Energy gap
- Bi₄Ti₃O₁₂: 3.1 eV
- Li0.031Ni0.969O: 3.84 eV
- Si₆O₃H₆: 2.6 eV
- Ca₃Ti₂O₇: 3.94 eV
- Sb₅O₇I: 3.3 eV
- Sb₂PbO₆: 3.54 eV